$E_g$(Cs2HgSe2) = 2.9 eV.

For Hg3S2Cl2, the band gap is about 2.56 eV.

BaHgSe2 is a semiconductor with a band gap of 1.56 eV.

HgSn is a metallic conductor, and has no band gap.

Another example is CsHgBr3, with a band gap of about 3.0 eV.

Hg3S2I2 ($E_g$ = 2.25 eV) is a semiconductor.

Take the band gap of HgBi2S4 to be 1.41 eV.

Consider Hg2Cl2, which has a band gap of approximately 3.5 eV.

Hg4BiSe2Cl5 ($E_g$ = 2.53 eV) is a semiconductor.

K2Hg3Sn2S8 ($E_g$ = 2.4 eV) is a semiconductor.